Reported measurements

Task: give the experimental result for CrF4 (C2/c).
Answer: unit cell 12.42 Å³ per atom

Q: What unit cell has been measured for KTbS2 (R-3m, 295 K)?
A: a = 4.052 Å, c = 21.885 Å, 25.94 Å³ per atom.

Q: What unit cell has been measured for Dy9.92IrCd3.08 (P63/mmc)?
A: a = 9.553 Å.

Q: What unit cell has been measured for Cs2RuO4 (Pnma, powder, orthorhombic, Pnma setting, 300 K)?
A: a = 8.506 Å, b = 6.472 Å, c = 11.46 Å.

Task: give the experimental result for HfInAu2 (Fm-3m).
Answer: unit cell a = 6.514 Å, 17.28 Å³ per atom

Q: What unit cell has been measured for Ca2Sr2IrO6 (R-3c, powder, 295 K)?
A: a = 9.588 Å, c = 11.414 Å.

Task: give the experimental result for LuSc3Al12 (Pm-3m).
Answer: unit cell a = 4.115 Å

Q: What unit cell has been measured for TbRu2PC (Cmcm)?
A: b = 10.966 Å.

Q: What unit cell has been measured for Ba5AlIr2O11 (Pnma)?
A: a = 18.836 Å, b = 5.789 Å, c = 11.103 Å, 15.93 Å³ per atom.

Q: What unit cell has been measured for AgBiSCl2 (Cmcm, nanostructure)?
A: a = 3.954 Å, b = 13.55 Å, c = 8.791 Å.

Q: What unit cell has been measured for Ta2Mn3Ga (P63/mmc)?
A: c = 8.081 Å.

Task: give the experimental result for VNiSi (Pnma, powder).
Answer: unit cell a = 5.956 Å

Task: give the experimental result for Li5GaO4 (Pbca).
Answer: unit cell a = 9.094 Å, b = 9.202 Å, c = 9.173 Å, 9.60 Å³ per atom

Q: What unit cell has been measured for MnH4(ClO)2 (C2/m, powder, 298 K)?
A: a = 7.406 Å, b = 8.803 Å, c = 3.688 Å.

Task: give the experimental result for Ba2TbBiO6 (C2/m, powder).
Answer: unit cell b = 6.081 Å

Q: What unit cell has been measured for Lu3InN (Pm-3m)?
A: a = 4.671 Å.